CuIn3Se5
Band gap: 1.21 eV

CsCuPSe3
Band gap: 2.44 eV